Reported measurements

Ca3Cr2(SiO4)3 (Ia-3d, at 589 nm) was studied experimentally, and its refractive index equals 1.865.
InSb (F-43m) was studied experimentally, and its refractive index equals 4.
BaSi2O5 (Pnma, at 589 nm, greatest principal value) was studied experimentally, and its refractive index equals 1.621.
LiNbO3 (R3c, in the basal plane) was studied experimentally, and its refractive index equals 2.288.
As measured, Al2SiO4.09F1.91H0.09 (Pnma, at 589 nm, greatest principal value) is found to have a refractive index of 1.6209.
BaMg(CO3)2 (R-3c, at 589 nm, in the basal plane, 298 K) was studied experimentally, and its refractive index equals 1.694.
As measured, CsF (Fm-3m, at 589.3 nm) is found to have a refractive index of 1.478.
As measured, BaGa4Se7 (Pc, at 587.5 nm, middle principal value, 298 K) is found to have a refractive index of 2.6436.
As measured, Cs2SO4 (Pnma, powder, at 589 nm, least principal value) is found to have a refractive index of 1.561.
NaAlH2CO5 (Imma, at 589 nm, middle principal value) was studied experimentally, and its refractive index equals 1.542.
As measured, TeO2 (Pbca, at 671 nm, least principal value) is found to have a refractive index of 2.
TeO2 (P41212, at 639 nm, alpha-TeO2 (paratellurite), along c) was studied experimentally, and its refractive index equals 2.4088.
As measured, YVO4 (I41/amd, at 1064 nm, in the basal plane) is found to have a refractive index of 1.9573.
Na6MgS4O16 (P21/c, at 589 nm, greatest principal value) was studied experimentally, and its refractive index equals 1.489.
As measured, Tl3AsS4 (Pnma, at 1553 nm, least principal value) is found to have a refractive index of 2.566.
NaCr(SiO3)2 (C2/c, at 589 nm, middle principal value) was studied experimentally, and its refractive index equals 1.778.
As measured, BaSi2O5 (Pnma, at 589 nm, middle principal value) is found to have a refractive index of 1.612.
As measured, N2H8SO4 (Pnma, powder, at 589 nm, middle principal value) is found to have a refractive index of 1.523.
As measured, BAs (F-43m, at 657 nm) is found to have a refractive index of 3.29.
GeO2 (P3221, at 589 nm, in the basal plane) was studied experimentally, and its refractive index equals 1.695.
As measured, MgH2 (P42/mnm, at 589.3 nm, alpha, rutile type, in the basal plane) is found to have a refractive index of 1.95.
As measured, Be0.53Zn0.47Se (F-43m) is found to have a refractive index of 2.3767.
Na2CaS2O8 (C2/c, powder, at 589 nm, middle principal value) was studied experimentally, and its refractive index equals 1.53.
NH4CdCl3 (Pnma, powder, at 589 nm, middle principal value) was studied experimentally, and its refractive index equals 1.714.
As measured, Ga2O3 (R-3c, film, in the basal plane) is found to have a refractive index of 1.96.
CsBrO3 (R3m, powder, at 589 nm, in the basal plane) was studied experimentally, and its refractive index equals 1.684.
Zn2Cu(AsO4)2 (P-1, at 589 nm, greatest principal value) was studied experimentally, and its refractive index equals 1.874.
RbTiPO5 (Pna21, at 632.8 nm, middle principal value) was studied experimentally, and its refractive index equals 1.8014.
As measured, ZnCO3 (R-3c, at 589 nm, in the basal plane) is found to have a refractive index of 1.848.
Na2C2O4 (P21/c, at 589 nm, middle principal value) was studied experimentally, and its refractive index equals 1.524.
NaBF4 (Cmcm, at 589 nm, least principal value) was studied experimentally, and its refractive index equals 1.301.
As measured, Cd(GaS2)2 (I-4, in the basal plane) is found to have a refractive index of 2.3.